{"formula": "Nb3Sn (Pm-3n, polycrystal): Distance from a Ta dopant on the Nb site to its 2 nearest Nb neighbours along the chain, in Nb3Sn with 2.37 at.% Ta and 25.2 at.% Sn (Nb-Nb in undoped Nb3Sn by the same method: 2.645 Å)", "source": "measured", "value [A]": 2.68}
{"formula": "NaAlSi (P4/nmm, powder, 295 K): Lattice constant a under 2.2 GPa of hydrostatic pressure (compression on all axes, not biaxial strain), down from 4.16 Å at 0.25 GPa", "source": "measured", "value [A]": 4.1}
{"formula": "Bi2Te2S (R-3m, polycrystal): In-plane lattice constant of the sqrt7 x sqrt7 supercell (sqrt7 times the simple cell's a) of iodine-doped tetradymite Bi2(Te1.857S1.142)1-xIx at nominal x = 0.015, against 11.2198 A undoped", "source": "measured", "value [A]": 11.214}
{"formula": "MoO3 (Pnma): Lattice constant b (in the layer, the monoclinic unique axis) of the metastable high-pressure P21/m phase MoO3-II; the matching in-layer axis of ordinary Pnma alpha-MoO3 is 3.696 A", "source": "measured", "value [A]": 3.687}
{"formula": "Ag2Te (P21/c, powder): Lattice constant a of the P21/c cell (beta 123.13 degrees) under 2.2 GPa of hydrostatic compression; it shrinks with pressure and is the softest axis", "source": "measured", "value [A]": 8.0113}
{"formula": "AsI3 (R-3, powder, 295 K): Lattice constant a (hexagonal axes) under a pressure of 101.6 kbar at room temperature; it shrinks from 7.208 A at ambient pressure", "source": "measured", "value [A]": 6.53}
{"formula": "MgCl2 (R-3m, film, 2 layers, 115 K): Vertical Cl-Cl spacing across the van der Waals gap between the two Cl-Mg-Cl layers of a 12 A (two-layer) MgCl2(0001) film on Pd(111), uncertainty 0.06 A; smaller than the bulk spacing of 3.22 A", "source": "measured", "value [A]": 3.13}
{"formula": "BaO2 (I4/mmm, powder, 300 K): Peroxide O-O bond length in the high-pressure Cmmm phase of BaO2 at 49.4 GPa and room temperature (against 1.445 Å in the I4/mmm phase at 6.8 GPa)", "source": "measured", "value [A]": 1.418}
{"formula": "Sr5Sn3 (I4/mcm, 293 K): Mean dumbbell bond length between the mixed Si/Sn atoms of the 8-fold site in Sr5Si1.25Sn1.75, where Si replaces 63% of the Sn on that site (shorter than the Sn-Sn bond of 2.896 A in pure Sr5Sn3)", "source": "measured", "value [A]": 2.7353}
{"formula": "CeO2 (Fm-3m): La-O nearest-neighbour bond length in CeO2 with 20% of the Ce replaced by La", "source": "measured", "value [A]": 2.471}
{"formula": "FePSe3 (R-3): Lattice constant c (hexagonal axes) of R-3 FePSe3 under 4.4 GPa of hydrostatic pressure at room temperature (literature value at ambient pressure: 19.80 A)", "source": "measured", "value [A]": 18.279}
{"formula": "AlPO4 (P3221, powder): Lattice constant a of AlPO4 in its orthorhombic low-cristobalite form (C2221), instead of berlinite (P3221)", "source": "measured", "value [A]": 7.103}
{"formula": "MnTe (P63/mmc, powder, 350 K): Lattice constant a of paramagnetic MnTe at 350 K under 1 GPa hydrostatic pressure: 4.120 A, down from 4.148 A at ambient pressure and 350 K", "source": "measured", "value [A]": 4.12}
{"formula": "BN (F-43m, 295 K): Lattice constant of cubic BN at 295 K under a quasi-hydrostatic pressure of 101.6 GPa, down from 3.6152 Å at zero pressure", "source": "measured", "value [A]": 3.3989}
{"formula": "CeO2 (Fm-3m, powder, 295 K): Mean Nd–O first-shell distance around Nd on the Ce site in CeO2 with 20 mol% Nd and compensating oxygen vacancies (longer than the mean Ce–O distance of 2.373 Å in the same sample)", "source": "measured", "value [A]": 2.497}
{"formula": "Al5Mo (P321): Lattice constant c (hexagonal axes) of the rhombohedral R-3c room-temperature form of MoAl5, with 6 formula units per cell", "source": "measured", "value [A]": 26.23}
{"formula": "AlF3 (R-3c, powder, 295 K): Hexagonal lattice constant c of R-3c AlF3 compressed to 18.3 GPa, down from 12.4456 Å at ambient pressure", "source": "measured", "value [A]": 12.399}
{"formula": "SnO2 (Pa-3, powder): Lattice constant a of the CaCl2-type (Pnnm) polymorph of SnO2 under a pressure of 13.6 GPa at room temperature (setting with a > b). Absolute value under pressure, not a change from Pa-3", "source": "measured", "value [A]": 4.6781}
{"formula": "MnBiO3 (C2/c, 4.8 K): Lattice constant c of BiMnO3 in the ferromagnetic state at 4.8 K (9.878 A in the paramagnetic state at 300 K; the difference includes ordinary thermal expansion, and no anomaly was resolved at the Curie point)", "source": "measured", "value [A]": 9.879}
{"formula": "GaN (P63mc, film): Net increase of the in-plane lattice constant a of wurtzite ScxGa1-xN on going from x = 0 to x = 0.17 (positive means expansion)", "source": "measured", "value [A]": 0.08}
{"formula": "PbS (Fm-3m, nanostructure): Length of the three shorter Pb-S bonds in R3m-distorted PbS (3.2 nm oleate-capped quantum dots), where a Pb shift along [111] splits the six equal rocksalt bonds into three short and three long", "source": "measured", "value [A]": 2.91}
{"formula": "LaNiO2 (P4/mmm): Lattice constant a under a hydrostatic pressure of 0.3 GPa, the lowest pressure of the run (another fragment of the same crystal, on a laboratory diffractometer, had 3.9901 A at ambient pressure)", "source": "measured", "value [A]": 3.9619}
{"formula": "TiZnO3 (R-3, powder): Longer of the two (Zn,Mg)-O bond lengths, averaged over Zn and Mg on the shared site, in ilmenite ZnTiO3 with 90% of the Zn replaced by Mg (absolute length; it shortens as Mg is added, from 2.258 A at 20% Mg)", "source": "measured", "value [A]": 2.189}
{"formula": "GaN (P63mc, film): Er-N bond length of Er on the Ga site in GaN with under 0.4% Er: upper end of the reported range 2.14 to 2.23 A", "source": "measured", "value [A]": 2.23}
{"formula": "GaN (P63mc, film): Length of the basal Sc-N bonds (X-ray polarisation perpendicular to c) in wurtzite ScxGa1-xN at x = 0.035; the matching Ga-N bond in pure GaN is 1.947 A", "source": "measured", "value [A]": 2.043}
{"formula": "GeTe (R3m, powder, 295 K): In-plane lattice constant of the doubled hexagonal cell (twice the standard a) at room temperature with 60% of Ge replaced by Sn, up from 8.332 Å in undoped GeTe", "source": "measured", "value [A]": 8.779}
{"formula": "Si2Ni (Fm-3m, film, (111) face): Contraction of the outermost Ni-Si interlayer distance at the Si-Ni-Si terminated NiSi2(111) surface, relative to the bulk spacing (positive means inward relaxation; uncertainty 0.02 A)", "source": "measured", "value [A]": 0.12}
{"formula": "GaN (P63mc, film): Mean Sc-N nearest-neighbour bond length in wurtzite ScxGa1-xN at x = 0.15", "source": "measured", "value [A]": 2.069}
{"formula": "GaCuSe2 (I-42d, film): Out-of-plane lattice constant c at room temperature of CuGaSe2 stretched biaxially in the (001) plane to a = 5.653 A (about +0.8% tensile strain). c is shortened from the unstrained bulk value of 11.03 A (bulk a = 5.61 A)", "source": "measured", "value [A]": 10.948}
{"formula": "MnS2 (Pa-3, powder, 10 K): Length of the longer cell axis (c) of MnS2 in the type-III antiferromagnetic state at 10 K, up from 6.0888214 A in the cubic paramagnet at 55 K (the change includes thermal contraction from 55 to 10 K)", "source": "measured", "value [A]": 6.0897}
{"formula": "LaNbO4 (C2/c): Length of the two long Nb-O contacts (fifth and sixth oxygen neighbours of Nb) at 3.26 GPa hydrostatic pressure, down from 2.536 A at room pressure (uncertainty 0.019 A); the four short Nb-O bonds do not change significantly", "source": "measured", "value [A]": 2.422}
{"formula": "LaBi (Fm-3m, powder): Lattice constant c of the high-pressure tetragonal P4/mmm (distorted CsCl-type) phase of LaBi at 21 GPa", "source": "measured", "value [A]": 3.258}